Ag0.5In0.5ZnS2 is a semiconductor with a gap of 1.95 eV. Zn2InGaO5 is a wide-gap material. Its gap is 3.23 eV. Al0.08In1.92Se3 is a semiconductor. Its gap is 1.8 eV. CoIn8Y2 is a metal ($E_g$ = 0 eV).